VSe2 (P-3m1, film, 1 layer, 300 K) | measured | work function 5 eV